Energy gap
- Bi2Pd(SeO3)4: 2.06 eV
- Ag2SnSe3: 0.81 eV